[measured] CrGeTe3 (R-3, film): Rise of the ferromagnetic Curie temperature per 1% of in-plane tensile strain (approximate; positive means stretching raises Tc), with the strain estimated from Raman shifts in wrinkled flakes: value = 26 K per % strain